The energy gap is 3.0 eV for K2ZnTe2 and 1.8 eV for KCuCe2S6.